Experimental results

LaTaO4 (P21/c): Solubility limit of Nb on the Ta site of monoclinic LaTaO4, given as the lowest Ta fraction x at which LaNb1-xTaxO4 is still single-phase at room temperature (x = 0.8, so 20% of Ta replaced by Nb); with more Nb, for x from 0.8 down to 0.4, it separates into two phases | experimental | value 0.8 Ta fraction x in LaNb1-xTaxO4